Tb2O3 is a wide-gap material whose forbidden gap is 3.8 eV. The valence and conduction bands of Ba2YNbO6 are separated by around 3.8 eV. The forbidden gap of Sr2ZnO2Cl2 is 3.66 eV. E_g(CuAlGaO4) = 1.87 eV. What is the forbidden gap of LaScO3? It is approximately 6.0 eV. ZnMn2O4 has a forbidden gap of 1.7 eV.